| compound | unit cell, lab-measured |
|---|---|
| TlInS2 (P63/mmc) | a = 3.83 Å, c = 14.88 Å |
| MnBiPO5 (P21/c) | 13.35 Å³ per atom |